Table 4. Bandgap of some solids
Material	Eg (eV)
Ag₂GeS₃	1.98
Ag₃SI (β)	1.11
AgTlSe₂	0.72
CsAgCl₂	4.17
Ag₂CdSiS₄	2.56
Ag₆PS₅Br	1.95
AgBi₃S₅	0.6
AgLaSiS₄ (P21/c)	3.33
K₂Ag₂Sn₂S₆	2.43
Ag0.65Bi0.45I2	1.5